Task: give the experimental result for CeH6C6SNO8 (P-1, 293 K).
Answer: unit cell 10.69 Å³ per atom

Task: give the experimental result for NbTe4 (P4/mcc).
Answer: unit cell a = 6.362 Å, c = 6.837 Å, 27.67 Å³ per atom

Task: give the experimental result for Co0.25Ni0.75 (Fm-3m, face-centred cubic disordered solid solution, 300 K).
Answer: unit cell a = 3.525 Å

Q: What unit cell has been measured for Y2SiO5 (C2/c)?
A: a = 14.406 Å, b = 6.728 Å, c = 10.421 Å.

Q: What unit cell has been measured for Ti4NiBi2 (I4/mcm)?
A: a = 10.554 Å.

Task: give the experimental result for Mn5Si0.4P0.6B2 (I4/mcm, 295 K).
Answer: unit cell a = 5.563 Å, c = 10.46 Å

Task: give the experimental result for GaH9C3POCl3 (Cc).
Answer: unit cell 13.82 Å³ per atom

Task: give the experimental result for CaGeF6 (R-3, powder).
Answer: unit cell a = 5.41 Å, c = 13.983 Å